CeRh₂ is a metallic conductor, and has no band gap. The conduction band of Ce₄Se₃O₄ lies 1.69 eV above its valence band.